Reported measurements

MgSiO3 (P21/c) | lab-measured | unit cell a = 9.62 Å, b = 8.83 Å, c = 5.18 Å
YTiO3 (Pnma, 293 K) | lab-measured | unit cell b = 7.61 Å
DyCo2B2C (I4/mmm, 295 K) | lab-measured | unit cell a = 3.51 Å
Ba3MoO5Cl2 (Cmcm, powder) | lab-measured | unit cell a = 5.77 Å, b = 13.92 Å, c = 11.4 Å